Bandgap
- ErNi0.96Sb: 0.1 eV
- CsZnErSe3: 2.63 eV